Some typical values of the bandgap are 2.06 eV for Sr₂FeNbO₆ and 2.65 eV for Mn(SbO₂)₂.